With a band gap of about 1.65 eV, europium monosulfide (EuS) is a semiconductor. Eu₂Ga₃Ir is a metal (Eg = 0 eV). Erbium sesquisulfide has a wider band gap (2.58 eV) than Eu₂ZnGe₂S₆O (2.35 eV).